composition	unit cell (experimental)
ZrH2 (I4/mmm)	a = 3.495 Å, c = 4.463 Å, 9.09 Å³ per atom